Strontium selenide (SrSe) is a wide-gap material. Its band gap is around 3.81 eV.

Distrontium cuprate (Sr₂CuO₃) is a semiconductor. Its band gap is 1.5 eV.

SrPt₃P is metallic, so its band gap is 0 eV.

The valence and conduction bands of Sr1.3Pb0.7GeSe4 are separated by 1.65 eV.

Sr₃AlSb₃ has a band gap of around 0.7 eV.

Strontium tantalum oxynitride (SrTaO₂N) is characterized by a band gap of approximately 2.1 eV.

What is the band gap of Rh₄Sn₁₃Sr₃? It has none, as it is a metal.

The band gap of SrRu₂As₂ is 0 eV, as it is metallic.

Going from Sr₂Co(BO₃)₂ to Sr2Ni0.6Zn0.4TeO6, the band gap rises from 3.5 eV to 3.8 eV.